Measured properties

MgGeO3 (R-3): Polyhedral bulk modulus of the MgO6 octahedron in ilmenite-type MgGeO3, -V dP/dV of the octahedral volume (positive: the octahedron shrinks under pressure), below about 10 GPa, by Yamanaka et al. 2005 by measurement -> value 139 GPa
Li2IrO3 (Fddd, orthorhombic Fddd to dimerized monoclinic C2/c, 200 K): Fddd to C2/c at 200 K by measurement -> value 2.6 GPa
Fe2O3 (R-3c): Linear incompressibility of the hexagonal c axis of hematite, -c dP/dc at zero pressure (positive: c shrinks under pressure, faster than a, so c/a falls), from a second-order Birch-Murnaghan fit up to 25.3 GPa by measurement -> value 492 GPa
Hf (P63/mmc): Elastic constant C44 of the high-temperature bcc (beta) phase of Hf, which forms from hcp Hf on heating (value for the bcc phase itself, not a difference) by measurement -> value 45 GPa
SiC (R3m, 15-layer polytype): Zero-pressure bulk modulus K0 = -V dP/dV of 15R-SiC, from an equation-of-state fit to the cell volume under pressure up to 35 GPa (positive: the volume shrinks as pressure rises; fitted together with K0' = 4.3) by measurement -> value 224 GPa
CaS (Fm-3m): Pressure at which CaS transforms on static compression from the rock-salt (B1) phase to the CsCl-type (B2) phase; first order, reversible with small hysteresis by measurement -> value 40 GPa
Cd(GaS2)2 (I-4): Pressure above which the crystal transforms irreversibly to a Raman-inactive phase, likely disordered rocksalt, on compression at room temperature by measurement -> value 15 GPa
CaF2 (Fm-3m, powder, 295 K): Pressure at which cubic CaF2 begins to transform to the orthorhombic PbCl2-type (cotunnite) phase on hydrostatic compression in helium at room temperature, marked by the first Raman modes of the new phase by measurement -> value 7.5 GPa
Se (P3221, powder): Pressure at which compressed trigonal selenium becomes base-centred monoclinic Se-III (assigned C2/m), by X-ray diffraction on rising pressure; it is reached through an intermediate phase, Se-II, that forms at 14 GPa by measurement -> value 23 GPa
MnGe (P213, powder, 295 K): Highest pressure at which the high-spin and low-spin states coexist at room temperature, in the first-order isostructural spin transition seen as a kink in volume against pressure by measurement -> value 7.2 GPa
Te2Ir (Pa-3, powder): Applied pressure at which layered 1T (CdI2-type) IrTe2, the form stable at ambient pressure, begins to turn into pyrite-type IrTe2 on compression. It is an onset and not an equilibrium pressure: only traces form at room temperature, laser heating at this pressure gives much more, and the pyrite phase survives release to ambient conditions by measurement -> value 20 GPa
Al2CdS4 (I-4, powder, 300 K): Resistance of the cell volume of defect-chalcopyrite CdAl2S4 to hydrostatic compression: zero-pressure bulk modulus -V dP/dV from a third-order Birch-Murnaghan fit with pressure derivative 5.4 by measurement -> value 41.2 GPa